SrScCuS3's energy gap is 2.24 eV. With an energy gap of around 5.88 eV, SrSi2O2N2 is an insulator. $E_g$(SrCdSnS4) = 2.05 eV. Another example is SrCuO2, with an energy gap of 1.42 eV.